Another example is Ba₃In₂Cu₂Se₂O₅, with a band gap of about 1.32 eV. Li₂BaGeS₄ is a wide-gap material whose band gap is about 3.66 eV. Ba₃Sc₂Cu₂Se₂O₅ ($E_g$ = 3.09 eV) is a wide-gap material. What is the band gap of BaHfN₂? It is 2.17 eV.